For Re6Se8Cl2, the band gap is 1.58 eV. Na3Sn2ClF6 is a wide-gap material with a band gap of around 3.88 eV. How wide is the band gap in CsPb2Cl0.93Br4.07? It's approximately 3.88 eV. For CeInCu2, the band gap is zero. CeOs2 is a metallic conductor, and has no band gap. CeIrAl4Si2 has a band gap of 0 eV. It is a metal.